Experimental results

AlCuTe2 (I-42d, 80 K): Band-gap bowing parameter of CuAl(x)In(1-x)Te2 at 80 K: the x² coefficient in Eg = 1.00 + 0.74x + 0.44x² eV, which describes gaps measured from x = 0 to 1 (x is the Al fraction). Replacing Al by In lowers the gap; positive bowing means the gap lies below the straight line between CuAlTe2 and CuInTe2 by measurement -> value 0.44 eV
InCuTe2 (I-42d, 295 K): Band-gap bowing parameter b of CuAlxIn1-xTe2 at 295 K over x = 0 to 1, the x^2 coefficient in Eg = 0.97 + 0.59x + b x^2 eV (positive means the gap lies below the straight line between CuInTe2 and CuAlTe2) by measurement -> value 0.5 eV
CdTe (F-43m): Activation energy of the hole trap assigned to the (0/-) acceptor level of Bi on a Te site in CdTe, measured upward from the valence-band maximum, at 8e18 Bi atoms per cm3 by measurement -> value 0.31 eV
GaP (F-43m): Energy of the lowest internal d-d excited state (4T2) above the 4A2 ground state of dilute Co2+ (3d7, the singly negative acceptor) on a Ga site in GaP by measurement -> value 0.559 eV
LuPO4 (I41/amd, powder): Depth of the Tb hole trap above the valence band in LuPO4 minus that in YPO4, across the Y(1-x)Lu(x)PO4 series (positive: replacing all Lu by Y makes the trap shallower, ascribed to a rise of the valence-band top); approximate, from variable heating rates, while the 65 K glow-peak shift alone implies 0.2 eV by measurement -> value 0.4 eV
Li2O (Fm-3m): lithium Frenkel defect formation by measurement -> value 2.53 eV
WO3 (P6/mmm, nanostructure): Band-gap onset in EELS under compression along [0001] (the c axis, not an in-plane direction): inner side of a bent hexagonal WO3 nanowire, where the (0001) spacing is 0.377 nm against 0.382 nm in a straight segment (about -1.3%, tensile positive). The outer side, stretched by about 4.7%, gives 2.1 eV. The authors treat the onsets as qualitative indicators of the gap by measurement -> value 2.6 eV
C (Fd-3m): Approximate activation energy of hole conduction from the boron acceptor level above the valence band top in diamond, for 1e17 to 1e19 B per cm3 by measurement -> value 0.35 eV
SrO (Fm-3m, film, 295 K): Height of the occupied N 2p photoemission peak above the O 2p valence-band peak (peak to peak, approximate; positive means N 2p at lower binding energy) in SrO1-xNx films with 18% and 25% of the O replaced by N by measurement -> value 2 eV
NiO (R-3m, film): Optical band gap of N-doped NiO grown at 300 °C, down from 3.53 eV in undoped NiO grown at room temperature; surface N is 3.39% by XPS, against 2.17% adsorbed on the undoped film by measurement -> value 3.33 eV
SnO (P4/nmm, film): O vacancy donor level in SnO, energy above the valence band maximum (positive = inside the 0.68 eV gap); a measured subgap density-of-states peak, assigned to the O vacancy by comparison with published DFT levels by measurement -> value 0.25 eV
GaN (P63mc, wurtzite, 4.2 K): valence-band deformation potential C6 = D6 (shear) by measurement -> value -3.1 eV
KCl (Fm-3m): Migration enthalpy (barrier for one jump) of the K vacancy in KCl by measurement -> value 0.709 eV
GeTe (R3m, film, 5 nm): Approximate upward shift, toward the Fermi level, of the Rashba crossing point of the bulk valence bands when a (0001)-oriented film is thinned from 40 nm to 5 nm (positive means lower binding energy; a band position, not a change of the gap) by measurement -> value 0.1 eV
ZnTe (F-43m, 77 K): Energy of the lowest of three internal d-d absorption lines 4A2(F) to 4T1(P) of dilute substitutional Co2+ on the Zn site in ZnTe at 77 K (excited level above the Co2+ ground state; the others lie at 1.47 and 1.53 eV) by measurement -> value 1.38 eV
GaP (P63mc, nanostructure, 4 K): Photon energy at 4 K of the lower of two donor-acceptor pair emission lines in wurtzite GaP, below the band gap of about 2.19 eV; the authors assign it only tentatively to donor and acceptor levels of residual carbon (about 12 ppm, detected mostly as C2, lattice site not determined) by measurement -> value 2.088 eV